Table 3. Forbidden gap of some solids
Material	E_g (eV)
Tl6SeI4	1.86
I	1.3
PbI2	2.32
CuTeI	1.4
Cs2Au2I6	1.31
Cs3Sb2I9	2.04
CuI	3.0
InI3 (P21/c)	2.71
BiTeI	0.38
Pb0.9Cd0.1I2	2.4